The valence and conduction bands of barium indium oxide are separated by about 2.94 eV. Nb3O7F is known to have a band gap of approximately 3.39 eV. Going from disilver tungstate to ScV0.5P0.5O4, the band gap rises from 3.21 eV to 3.46 eV. What is the band gap of Ba3In2O6? It is approximately 2.8 eV. Another example is Sr3Ti2O7, with a band gap of approximately 3.2 eV. Consider chromic anhydride, which has a band gap of 2.0 eV. The conduction band of lanthanum(III) molybdate lies about 3.6 eV above its valence band. The band gap of BaPb0.75Bi0.25O3 is 0 eV, as it is metallic. ZnBi12O20 exhibits a band gap of about 2.69 eV.